compound	unit cell (experimental)
MgSc2S4 (Fd-3m)	a = 10.627 Å, 21.43 Å³ per atom
Eu2GeB2O8 (Pbcn, 293 K)	a = 13.564 Å, b = 4.435 Å, c = 9.334 Å, 10.80 Å³ per atom
CaAgF4 (I4/mcm, powder)	c = 10.86 Å
Mn1.5Fe1.5P (Pmmm, orthorhombic, 300 K)	a = 8.946 Å, b = 8.008 Å, c = 4.337 Å